Values from experiment

Q: What unit cell has been measured for BaMo6S8 (R-3, 177 K)?
A: a = 9.277 Å, c = 11.793 Å, 19.54 Å³ per atom.

Q: What unit cell has been measured for YMn2.65Zn15.89In3.46 (Fd-3m, cubic CeCr2Al20 type, 300 K)?
A: a = 14.466 Å.

Q: What unit cell has been measured for SrCO3 (Pnma, powder)?
A: c = 8.408 Å.

Task: give the experimental result for ErSi2Ni (Cmcm, 295 K).
Answer: unit cell a = 3.942 Å, b = 16.502 Å, c = 3.932 Å, 15.99 Å³ per atom

Task: give the experimental result for Pb6NiWMnNbZrTiO18 (Pm-3m, ceramic, cubic perovskite, disordered B site).
Answer: unit cell a = 4.024 Å

Task: give the experimental result for C6H10O2NI (P-1, 293 K).
Answer: unit cell 10.57 Å³ per atom

Task: give the experimental result for Ba0.8Sr0.2MoO4 (I41/a).
Answer: unit cell c = 12.6 Å

Q: What unit cell has been measured for LaCuSi (P63/mmc)?
A: a = 4.265 Å, c = 8.154 Å, 21.41 Å³ per atom.

Task: give the experimental result for NpTe (Fm-3m, 300 K).
Answer: unit cell a = 6.198 Å

Task: give the experimental result for VFe(PbO3)2 (P4mm).
Answer: unit cell a = 3.803 Å, c = 4.51 Å

Q: What unit cell has been measured for Pd0.9525Rh0.0475 (Fm-3m)?
A: a = 3.887 Å.

Q: What unit cell has been measured for MgSb2(H4O3)6 (P3)?
A: a = 16.113 Å, c = 9.868 Å.

Task: give the experimental result for ZrCuHg2 (F-43m).
Answer: unit cell a = 6.96 Å, 21.07 Å³ per atom

Task: give the experimental result for Na3ScF6 (P21/c).
Answer: unit cell b = 5.802 Å

Q: What unit cell has been measured for Ho2Au (Pnma)?
A: a = 7.025 Å, b = 4.892 Å, c = 8.848 Å, 25.34 Å³ per atom.

Task: give the experimental result for RbAl3P6O20 (C2221).
Answer: unit cell a = 9.876 Å, b = 12.885 Å, c = 11.919 Å, 12.64 Å³ per atom

Q: What unit cell has been measured for EuSb2O4Cl (P4/ncc)?
A: a = 7.836 Å.

Task: give the experimental result for Sn2Pt (Fm-3m).
Answer: unit cell a = 6.439 Å, 22.25 Å³ per atom

Task: give the experimental result for CaAl2Zn2 (I4/mmm).
Answer: unit cell a = 4.127 Å, c = 11.671 Å

Q: What unit cell has been measured for Cr0.2Fe1.8O3 (R-3c)?
A: a = 5.031 Å, c = 13.715 Å.

Task: give the experimental result for SnAs (Fm-3m, powder).
Answer: unit cell a = 5.724 Å

Q: What unit cell has been measured for C9H6F2IN (P-1, 296 K)?
A: 12.50 Å³ per atom.

Task: give the experimental result for Sr2CoClO3 (P4/nmm).
Answer: unit cell a = 3.903 Å, c = 14.309 Å, 15.57 Å³ per atom

Q: What unit cell has been measured for C14H8S6 (P21/c, 298.1 K)?
A: b = 6.229 Å.